VO2 (P42/mnm, film, 0.5 nm, (001) face, 320 K): Depth of the valence-band maximum below the Fermi level (positive = below) in a 0.5 nm thick rutile VO2(001) film, which thinning has made insulating without V-V dimers; it is about zero at 1.0 nm and thicker films are metallic by measurement -> value 450 meV
SiC (P63mc, 6-layer polytype): Second thermal ionisation energy of the sulfur double donor (+/2+) in 6H-SiC, as depth below the conduction band edge; the deepest of three reported levels by measurement -> value 635 meV
Al2GaN3 (P63mc, film): Effective activation energy of the Si donor (depth below the conduction band, positive) in wurtzite Al0.7Ga0.3N with 2.6e19 cm-3 Si by measurement -> value 25 meV
Bi2Te3 (R-3m, 6 K): Photoemission estimate of the bulk gap at the zone centre (Dirac point to conduction-band bottom, not the fundamental gap) in Bi1.91Mn0.09Te3 at 6 K, down from 300 meV in undoped Bi2Te3; uncertainty ±20 by measurement -> value 230 meV
GaCuS2 (I-42d): Depth of the acceptor level assigned to Zn on a Ga site in CuGaS2, above the valence-band top (approximate), in lightly doped (CuGaS2)1-x(2ZnS)x crystals with x = 0.00025 and 0.0005 by measurement -> value 120 meV
PdSe2 (Pbca): Activation energy of the acceptor level assigned to Ir on the Pd site, measured upward from the valence band maximum, at about 5e17 Ir per cm3; lower end of the 61-68 meV range from Arrhenius fits of resistivity and Hall carrier density by measurement -> value 61 meV
AlN (P63mc, film): Ionisation energy of the shallow Si donor in wurtzite AlN, as depth below the conduction band edge (+/- 1.5 meV); the donor is Si on the Al site, not on the N site by measurement -> value 63.5 meV
CdTe (F-43m): Acceptor level of dilute P on the Te site in CdTe, height above the valence band maximum (optical binding energy from photoluminescence) by measurement -> value 68.2 meV